What is the band gap of MgZn? It has none, as it is a metal.

Consider Mg2Ge0.2Si0.8, which has a band gap of around 0.79 eV.

How wide is the band gap in MgTiO₃? It's approximately 3.7 eV.

CaMgSi is known to have a band gap of 0.26 eV.

The conduction band of MgSiO₃ lies approximately 8.8 eV above its valence band.

How wide is the band gap in CaMg₂N₂? It's approximately 3.2 eV.

What is the band gap of Hg₂Mg? It has none, as it is a metal.

The valence and conduction bands of LaMg₆Ga₆S₁₆ are separated by 3.0 eV.

Mg₃Sb₂ is a semiconductor with a band gap of 0.82 eV.

Mg3Sb1.1Bi0.9 is a narrow-gap material whose band gap is about 0.24 eV.